Table 2. Band gap of some solids
Material	Eg (eV)
CuRh₂S₄	0
CeB₂Rh₂C	0
Sc₆RhTe₂	0
Rh₃Th₇	0
CeRh₃C	0
PuRh₂	0